Laboratory data

By experiment, one obtains for NH6ZnC3PO3 (P21/c, 150 K) a unit cell of 9.3 Å³ per atom.
By experiment, one obtains for BaBPO5 (P3221) a unit cell of a = 7.13 Å, c = 7.04 Å, 12.9 Å³ per atom.
Measurements on ErZnPO (R-3m) yield a unit cell of a = 3.87 Å.
By experiment, one obtains for V0.9Mo0.1S2 (P-3m1, nanostructure) a unit cell of c = 5.78 Å.
By experiment, one obtains for LaNb0.75Sb0.25O4 (C2/c, 293 K) a unit cell of c = 5.31 Å.
By experiment, one obtains for C2H6Cd (P42/mnm, 240 K) a unit cell of a = 7.2 Å, c = 4.12 Å.
Measurements on Cr3Ga (Pm-3n) yield a unit cell of a = 4.65 Å.
By experiment, one obtains for CsMnBr3 (P63/mmc) a unit cell of a = 7.62 Å, c = 6.52 Å, 32.8 Å³ per atom.
Measurements on Y4CdNi (F-43m, powder) yield a unit cell of a = 13.56 Å.
Measurements on Cs3Bi2Br9 (C2/c) yield a unit cell of 37.7 Å³ per atom.
By experiment, one obtains for Ca2MgWO6 (P21/c, powder) a unit cell of a = 5.42 Å, b = 5.55 Å.
Measurements on K2HgSe2O (P21/c, 100 K) yield a unit cell of 29.1 Å³ per atom.